CuAl0.75Ga0.25O2
Energy gap: 3.17 eV

Ca₂Nb₂O₇
Energy gap: 4.3 eV

Cu₃V₂O₈
Energy gap: 2.0 eV

CaTaO₂N
Energy gap: 2.4 eV